Values from experiment

Q: What melting point has been measured for YCl3 (C2/m)?
A: 994 K.

Task: give the experimental result for AuGa (Pnma).
Answer: melting point 734 K

Q: What melting point has been measured for SnPt3 (Pm-3m, polycrystal)?
A: 1675 K.

Task: give the experimental result for LiBr (Fm-3m).
Answer: melting point 823 K

Task: give the experimental result for C7H11NO4 (P21).
Answer: melting point 423 K

Task: give the experimental result for LiOH (P4/nmm).
Answer: melting point 746 K

Q: What melting point has been measured for Sc2O3 (Ia-3)?
A: 2758 K.

Q: What melting point has been measured for Xe (Fm-3m)?
A: 161 K.

Q: What melting point has been measured for BH2N (P43212)?
A: 215 K.

Task: give the experimental result for TiPt (Pm-3m).
Answer: melting point 2103 K

Task: give the experimental result for HfAl (Cmcm).
Answer: melting point 2073 K

Task: give the experimental result for AuAl2 (Fm-3m).
Answer: melting point 1333 K

Q: What melting point has been measured for Y3Al5O12 (Ia-3d)?
A: 2213 K.

Q: What melting point has been measured for C2H6O2S (Cmcm)?
A: 382 K.

Task: give the experimental result for GdB4 (P4/mbm).
Answer: melting point 2923 K

Task: give the experimental result for La2Zn17 (R-3m).
Answer: melting point 1235 K